CaMg2N2 ($E_g$ = 3.2 eV) is a wide-gap material. Li3CaMnN3 has a bandgap of 1.19 eV. Ca3Ir4Ge13 is a metallic conductor, and has no bandgap. The bandgap of CaLa2S4 is about 2.7 eV.